{"formula": "SrTiO3 (Pm-3m, polycrystal): Solubility limit of W on the Ti site in reduced SrTi1-xWxO3 ceramics (x = 0.01 to 0.10 studied): upper end of the reported 3 to 5 mol% range, which depends on firing conditions; W-containing phases separate at x of 0.06 and above", "source": "experimental", "value [mol% W on the Ti site]": 5}